| formula | unit cell, measured |
|---|---|
| ErRh6Si4 (P-6m2, powder) | a = 6.966 Å, c = 3.733 Å |
| Sc2Se3 (Fddd) | a = 7.668 Å, b = 10.846 Å |
| C5H13O3P (P21/c, 100 K) | b = 10.293 Å |
| H4C5NClO (Fdd2, 298 K) | a = 23.069 Å, b = 25.231 Å, c = 3.843 Å, 11.65 Å³ per atom |